| Crystal | Band gap (eV) |
|---|---|
| Ba2CoO2Ag2Se2 | 1.49 |
| Ba2As2S4.8Se0.2 | 1.92 |
| Na2MnGe2Se6 | 1.93 |
| Cs2MnP2Se6 | 2.19 |
| SnSe0.9Te0.1 | 0.76 |
| BiSeI | 1.32 |
| LiInSe2 | 2.86 |
| Sc2Se3 | 2.13 |
| InSe | 1.25 |
| Na0.35K0.65AsSe2 | 2.01 |